V₂AlC is a metal (Eg = 0 eV). For V₅Al₈, the band gap is zero. Ti0.997V0.003O2 exhibits a band gap of 3.16 eV. Take the band gap of Mg₃(VO₄)₂ to be 3.85 eV. With a band gap of about 3.5 eV, LaVO₄ is a wide-gap material. V₃Sb is a metallic conductor, and has no band gap. VC0.5 is a metallic conductor, and has no band gap. What is the band gap of PrVO₄? It is about 3.06 eV. Take the band gap of KVO₃ to be approximately 3.1 eV. ScV₆Sn₆ is a metal (Eg = 0 eV).